Ba₃In₂Cu₂S₂O₅
Bandgap: 1.77 eV

Cu0.735Ga0.71Ge0.285S2
Bandgap: 2.11 eV